What is the band gap of CuGaS0.5Se1.5? It is 1.87 eV.

Al0.08In1.92Se3 is a semiconductor with a band gap of approximately 1.8 eV.

Cs2CdSn3Se8 is a semiconductor whose band gap is 2.16 eV.

The band gap of La4Se3O4 is 1.89 eV.

Thallium indium selenide (TlInSe2) is a semiconductor. Its band gap is approximately 1.21 eV.

E_g(Zn0.12Mn0.88Ga2Se4) = 2.65 eV.

Cuprous selenide (Cu2Se) and Ba2CoO2Ag2Se2 have band gaps of 1.2 and 1.49 eV, respectively.

With a band gap of 3.81 eV, strontium monoselenide is a wide-gap material.

How wide is the band gap in CuGaSe0.75Te1.25? It's 1.44 eV.